What is the bandgap of GePt? It has none, as it is a metal.

For (NH₄)₂PtI₆, the bandgap is 1.36 eV.

What is the bandgap of BaPt₄Ge₁₂? It has none, as it is a metal.

UPt₄Au is a metal, with no bandgap.